HfV2Ga4 is a metal (E_g = 0 eV). HfS1.2Se0.8's bandgap is 1.66 eV. Consider BaHf0.365Zr0.635S3, which has a bandgap of 1.89 eV. What is the bandgap of hafnium nitride chloride (HfNCl)? It is approximately 3.5 eV. The bandgap in Ta0.5Hf0.5N0.5O1.5 amounts to 2.27 eV. The conduction band of H2 lies 15.0 eV above its valence band. For C24H66N6O3Bi3I17, the bandgap is around 1.59 eV. How wide is the bandgap in C22H18NPCuI? It's approximately 2.3 eV. The bandgap is 5.9 eV in BaTeH2(OF2)2, against 5.0 eV in naphthalene (C10H8).